| Compound | E_g (eV) |
|---|---|
| Cs2ZnSn3Se8 | 2.12 |
| CsSc(SeO3)2 | 5.2 |
| CsCu5Se3 | 1.4 |
| CsPb2Cl3.57Br1.43 | 4.1 |
| Cs3Sb2I9 | 2.04 |
| Cs2SnCl5.11Br0.89 | 4.42 |